The conduction band of CuGaS0.5Se1.5 lies around 1.87 eV above its valence band.

The valence and conduction bands of Ga0.4In1.6Se3 are separated by 2.04 eV.

What is the bandgap of CoGa3? It has none, as it is a metal.

Ga2Se0.3Te2.7 possesses a bandgap of approximately 1.15 eV.

Y3GaS6 has a bandgap of 2.88 eV.

Eg(Ba2YGaTe5) = 1.08 eV.